Experimental results

LiCrGe2O6 (P21/c) was studied experimentally, and its Néel temperature equals 4.8 K. As measured, Sr2F2Fe2OS2 (I4/mmm, by magnetisation measurement, on a polycrystal) is found to have a Néel temperature of 106 K. As measured, UGeS (P4/nmm, by magnetic measurements) is found to have a Néel temperature of 88 K. As measured, USb2 (P4/nmm, from the thermal expansion, on a single crystal) is found to have a Néel temperature of 202.3 K.